With a forbidden gap of 1.3 eV, bismuth trisulfide is a semiconductor. La₄Bi₃ is a metal, with no forbidden gap. Bi₃Re₃O₁₁ has no forbidden gap: it is a metal. Caesium sodium bismuth chloride (Cs₂NaBiCl₆)'s forbidden gap is around 3.42 eV. The forbidden gap of BaBiSe₃ is 0.9 eV. For Cu₃BiS₃, the forbidden gap is about 1.2 eV. LaPdBi has a 0.05 eV forbidden gap. For bismuth oxychloride (BiOCl), E_g = 3.22 eV. Caesium bismuthide has a forbidden gap of around 0.5 eV. Bi(SbTe₂)₃ has a 0.17 eV forbidden gap.